Values from experiment

Ag2Te (P21/c, absorption derived from THz-to-UV reflectivity) by measurement -> band gap 0.01 eV
SnO2 (P42/mnm, film, UV-visible transmittance) by measurement -> band gap 3.9 eV
Ar (Fm-3m, exciton series limit in absorption and reflection) by measurement -> band gap 14.2 eV
Ni0.92Li0.08O (Fm-3m, doped, cubic (rock salt), UV-Vis-NIR transmittance, 300 K) by measurement -> band gap 4.0 eV
Hg0.316Cd0.684Se (F-43m, infrared transmission, 5 K) by measurement -> band gap 1.0 eV
C14H10 (P21/c, upper end of the quoted range of measured gaps) by measurement -> band gap 4.2 eV
LaScO3 (Pnma, onset of optical conductivity) by measurement -> band gap 6.0 eV
Al0.08In1.92Se3 (P61, optical absorption edge) by measurement -> band gap 1.8 eV
PbSe (Fm-3m, optical absorption edge, 295 K) by measurement -> band gap 0.3 eV
CaTiO3 (Pnma, powder, diffuse reflectance) by measurement -> band gap 3.3 eV
CsZr0.5W1.5O6 (Fd-3m, diffuse reflectance) by measurement -> band gap 3.5 eV
Ge0.96Sn0.04O2 (P42/mnm, spectroscopic ellipsometry) by measurement -> band gap 4.4 eV
CaTiO3 (Pnma, powder, diffuse reflectance) by measurement -> band gap 3.2 eV
VCu3S4 (P-43m, powder, optical spectroscopy) by measurement -> band gap 1.6 eV
Zn0.918Cd0.082Te (F-43m, film, optical absorption edge) by measurement -> band gap 2.2 eV
TiS3 (P21/m, nanostructure, UV-Vis-NIR absorption) by measurement -> band gap 1.1 eV